Laboratory data

SrV3O7 (Pmmn, 298 K) was studied experimentally, and its unit cell equals a = 5.298 Å, b = 10.529 Å, c = 5.314 Å, 13.47 Å³ per atom.
As measured, Sr2Ti2Bi2OF2 (I4/mmm) is found to have a unit cell of c = 21.37 Å.
As measured, CeB6 (Pm-3m, 165 K) is found to have a unit cell of a = 4.138 Å, 10.12 Å³ per atom.
RbCuC2 (P4/mmm) was studied experimentally, and its unit cell equals a = 4.461 Å, c = 4.918 Å, 24.47 Å³ per atom.
C18H16Cl2N4Pd (P-1, 293 K) was studied experimentally, and its unit cell equals a = 7.166 Å, b = 7.916 Å, c = 9.529 Å.
As measured, Cu2SbH4CS3N (P21/c, 150 K) is found to have a unit cell of 14.07 Å³ per atom.
As measured, BaRh2B2 (I4/mmm) is found to have a unit cell of c = 11.25 Å.
HPbClO (C2/m) was studied experimentally, and its unit cell equals 17.49 Å³ per atom.
K2SiP2 (Ibam) was studied experimentally, and its unit cell equals a = 6.867 Å.
Fe1.5Ni1.5(PO4)2 (P21/c, 295 K) was studied experimentally, and its unit cell equals a = 5.959 Å, c = 10.306 Å.
Mn2O3 (Ia-3) was studied experimentally, and its unit cell equals a = 9.417 Å, 10.44 Å³ per atom.
As measured, NaNbO3 (Pca21) is found to have a unit cell of a = 5.551 Å, b = 5.494 Å, c = 15.461 Å, 11.79 Å³ per atom.
As measured, RbBF4 (Pnma) is found to have a unit cell of a = 9.108 Å, b = 5.636 Å, c = 7.296 Å, 15.61 Å³ per atom.
Li2CaGe (Pmmn, 295 K) was studied experimentally, and its unit cell equals a = 5.774 Å, b = 4.65 Å, c = 6.368 Å.
Sr2ScTaO6 (P21/c, powder) was studied experimentally, and its unit cell equals a = 5.696 Å, b = 5.698 Å.
As measured, PH3O4 (P212121, 295 K) is found to have a unit cell of a = 4.521 Å, b = 8.233 Å, c = 13.919 Å, 8.10 Å³ per atom.
As measured, Rb2U3Te2O14 (P-1) is found to have a unit cell of 17.52 Å³ per atom.
As measured, C9H8O2S (P21, 293 K) is found to have a unit cell of 10.95 Å³ per atom.
As measured, Ce2Te7Cl2O17 (P2/c, 100 K) is found to have a unit cell of 17.18 Å³ per atom.
As measured, CoFe2O4 (Fd-3m, powder) is found to have a unit cell of a = 8.381 Å.
Fe1.02Mo0.87Ni0.11P1.00 (Pnma) was studied experimentally, and its unit cell equals a = 5.952 Å, b = 3.707 Å, c = 6.846 Å.
YAlSi (Cmcm, powder) was studied experimentally, and its unit cell equals a = 3.995 Å, b = 10.298 Å, c = 5.708 Å.
C10H9N3O2 (P21, 298 K) was studied experimentally, and its unit cell equals 9.95 Å³ per atom.
CoBP2HPbO9 (P-1, 293 K) was studied experimentally, and its unit cell equals 11.18 Å³ per atom.
Gd0.7Bi0.3FeO3 (Pnma) was studied experimentally, and its unit cell equals b = 7.711 Å.
As measured, C3H4ON2 (P21/c, 100 K) is found to have a unit cell of 8.21 Å³ per atom.
NiWO4 (P2/c, monoclinic wolframite) was studied experimentally, and its unit cell equals a = 4.599 Å, c = 4.907 Å.
CoZr2 (I4/mcm, polycrystal) was studied experimentally, and its unit cell equals a = 6.36 Å, c = 5.509 Å.
As measured, BaMn2O3 (Immm, powder, orthorhombic high-temperature phase, Immm setting, 300 K) is found to have a unit cell of a = 4.383 Å, b = 10.975 Å, c = 3.555 Å.
YBaCo3.2Fe0.8O7 (P31c, trigonal swedenborgite type, 300 K) was studied experimentally, and its unit cell equals a = 6.294 Å, c = 10.245 Å.
As measured, H3C3N3O2 (P21/c, 293 K) is found to have a unit cell of 10.87 Å³ per atom.
As measured, MgTiO3 (R-3) is found to have a unit cell of a = 5.057 Å, c = 13.903 Å, 10.26 Å³ per atom.